Experimental results

In4CuAg3Te8 (I-42d) by measurement -> unit cell a = 6.367 Å, c = 12.602 Å
La3LuSe6 (Pnnm, 193 K) by measurement -> unit cell a = 14.62 Å, b = 17.574 Å, c = 4.154 Å
Mo0.813Zr0.034B2 (P6/mmm) by measurement -> unit cell a = 3.044 Å, c = 3.158 Å
Mg2SiO4 (Imma) by measurement -> unit cell a = 5.7 Å, b = 11.438 Å, c = 8.257 Å, 9.61 Å³ per atom
As2O5 (P212121) by measurement -> unit cell a = 4.626 Å, b = 8.449 Å, c = 8.646 Å, 12.07 Å³ per atom
C19H26NS (P-1, 100 K) by measurement -> unit cell 8.95 Å³ per atom
C22H2F10O2S3 (P-1, 150 K) by measurement -> unit cell a = 6.188 Å, b = 9.334 Å, c = 18.096 Å
Bi0.3Y0.7VO4 (I41/amd) by measurement -> unit cell a = 7.163 Å, c = 6.336 Å
TbTe (Fm-3m) by measurement -> unit cell a = 6.102 Å, 28.40 Å³ per atom
C7H7NO3 (P21/c, 120 K) by measurement -> unit cell b = 7.37 Å
BaFe0.5Nb0.5O3 (Pm-3m, powder, cubic perovskite, disordered B site, 300 K) by measurement -> unit cell a = 4.056 Å
Na2YAgCl6 (R-3) by measurement -> unit cell a = 6.917 Å, c = 18.539 Å